## YNbO4 (C2/c, powder): Photon energy of the main Bi3+-related emission band in Bi-doped YNbO4 (excited at 4.09 eV), ascribed to an exciton localized around a single (isolated) Bi3+ ion; an absolute, Stokes-shifted emission energy, not a band gap
Experimental results
value: 2.53 eV